Mn2CoGa has a bandgap of 0 eV. It is a metal. Manganese disulfide (MnS2) has a 2.0 eV bandgap. Manganese(II) carbodiimide is a wide-gap material whose bandgap is around 3.4 eV. The bandgap of Ba2MnO2Ag1.86Se2 is 1.18 eV.